Some typical values of the band-gap energy are 0 eV for KHg, 1.4 eV for HgCr2S4, 1.89 eV for In0.8Ga1.2HgSe4, 2.54 eV for CsHgGdSe3, 2.37 eV for HgI and 1.05 eV for Cd4HgTe5.